Scandium phosphide is a semiconductor whose bandgap is 1.1 eV.

Manganese phosphide (MnP) has a bandgap of 0 eV. It is a metal.

The valence and conduction bands of BaSn(PO4)2 are separated by about 3.65 eV.

Osmium diphosphide (OsP2) and copper selenophosphate have bandgaps of 1.2 and 1.35 eV, respectively.

Cadmium phosphorus triselenide is a semiconductor. Its bandgap is 2.28 eV.

LaRu2P2 is a metallic conductor, and has no bandgap.

EuMn2P2 is a semiconductor. Its bandgap is around 0.68 eV.

What is the bandgap of niobium phosphide (NbP)? It has none, as it is a metal.

BaFe2(PO4)2 is characterized by a bandgap of 1.5 eV.